It takes around 4.9 eV to lift an electron across the band gap of Zn3Pb3TeP2O14.

Li2SrTa2O7 is a wide-gap material whose band gap is 3.9 eV.

CsTe2O6 exhibits a band gap of approximately 1.36 eV.

It takes approximately 2.6 eV to lift an electron across the band gap of nickel orthotellurate.